TlMo6O17 is a metal ($E_g$ = 0 eV). It takes around 3.65 eV to lift an electron across the band gap of Lu0.5Nd0.5VO4. Going from LaTaO2N to TiO2 (rutile), the band gap rises from 1.9 eV to 3.0 eV.